Band gap
- Cd0.97Be0.03Te: 1.61 eV
- Ga2Te3: 1.1 eV
- GdTe: 0 eV
- HfGeTe4: 0.6 eV
- BaCuTeF: 2.3 eV
- Hg5In2Te8: 0.7 eV